| Compound | Energy gap (eV) |
|---|---|
| CsBr | 7.3 |
| CsSnCl₃ | 2.8 |
| Cs₂NaFeCl₆ | 2.07 |
| CsPbBr1.2Cl1.8 | 2.65 |
| Cs2SnCl5.11Br0.89 | 4.42 |
| CsPb2Cl1.77Br3.23 | 3.91 |
| CsTaWO₆ | 3.5 |
| CsOs₂O₆ | 0 |
| K₂CsSb | 1.0 |
| CsZn0.25W1.75O6 | 3.5 |